The band gap is 0.5 eV for ZrGeTe₄, 0 eV for Ru₂Zr, 0 eV for Ni₅Zr and 0 eV for Zr₃Al.